For BiRhO3, $E_g$ = 1.3 eV.

For BaBiSe3, $E_g$ = 0.9 eV.

Consider SrBi2Nb2O9, which has a bandgap of about 3.43 eV.

Another example is BiI3, with a bandgap of approximately 1.7 eV.

Going from CsBi4Te6 to Mn(BiTe2)2, the bandgap rises from 0.1 eV to 0.17 eV.